| Crystal | $E_g$ (eV) |
|---|---|
| Pb₁₉As₂₆S₅₈ | 1.59 |
| La₅As₂S₉Cl₃ | 2.87 |
| ZnGeAs₂ | 1.15 |
| NdZnAsO | 1.9 |